What is the band gap of Rh4Sn13Sr3? It has none, as it is a metal.

SrC6 has a band gap of 0 eV. It is a metal.

Sr2MgMoO6 is known to have a band gap of 2.7 eV.

SrGa2Te4 is a semiconductor whose band gap is 0.93 eV.

The band gap of Sr3V2O8 is approximately 3.75 eV.

It takes approximately 5.8 eV to lift an electron across the band gap of SrO.